The valence and conduction bands of Y3GaS6 are separated by 2.88 eV.

Consider silver sulphite (Ag2SO3), which has a band gap of about 3.31 eV.

Platinum monosulfide's band gap is 0.64 eV.

The valence and conduction bands of EuScCuS3 are separated by 1.63 eV.